Values from experiment

[measured] GaSe (P-6m2, hexagonal layered, photoluminescence, 300 K): band gap = 2.01 eV
[measured] GaSb0.904Bi0.096 (F-43m, film, Band-edge photoluminescence, 15 K): band gap = 0.49 eV
[measured] As2Te3 (C2/m): band gap = 0.43 eV
[measured] In0.25Ga0.75N (P63mc, wurtzite, spectroscopic ellipsometry): band gap = 2.71 eV
[measured] Al0.219Ga0.781As (F-43m, zinc blende, photoluminescence, 293 K): band gap = 1.7 eV
[measured] GaSeB0.001 (P-6m2, optical absorption, 295 K): band gap = 1.98 eV
[measured] RbCuZrS3 (Cmcm, diffuse reflectance): band gap = 1.44 eV
[measured] Cu2ZnSnSe4 (I-4, film, kesterite, spectroscopic ellipsometry, 300 K): band gap = 0.99 eV
[measured] BaO (Fm-3m): band gap = 3.95 eV
[measured] Ba5In4Te4S7 (Imm2, optical absorption edge): band gap = 2.13 eV
[measured] GaS (R3m, 3-layer polytype, nanostructure, optical): band gap = 2.53 eV
[measured] CaTiO3 (Pnma, nanostructure, orthorhombic perovskite, UV-visible diffuse reflectance spectroscopy): band gap = 3.45 eV
[measured] Na3Sn2ClF6 (R-3c, UV-vis-NIR diffuse reflectance): band gap = 3.88 eV
[measured] SnS2 (P-3m1, nanostructure, optical transmittance): band gap = 1.95 eV
[measured] PtSe2 (P-3m1, monolayer, layered 1T, scanning tunneling spectroscopy): band gap = 1.8 eV
[measured] ZnSe (F-43m, film, cubic zinc blende, spectroscopic ellipsometry): band gap = 2.64 eV
[measured] YbSe (Fm-3m, film, optical absorption edge (4f to 5d) at zero pressure): band gap = 1.5 eV
[measured] PbI2 (P-3m1, earlier measurements by other methods): band gap = 2.5 eV
[measured] WS2 (P63/mmc, film, 2 layers, UPS and inverse photoemission): band gap = 2.19 eV
[measured] PbTe0.55Se0.35S0.1 (Fm-3m, diffuse reflectance): band gap = 0.32 eV
[measured] SnTe(PbSe)4 (Fm-3m, handbook value, 300 K): band gap = 0.14 eV
[measured] AgI (P63mc): band gap = 2.8 eV
[measured] CuIn5S8 (Fd-3m, photoresponse edge of a surface barrier, 300 K): band gap = 1.28 eV
[measured] BaGa4Se7 (Pc): band gap = 2.73 eV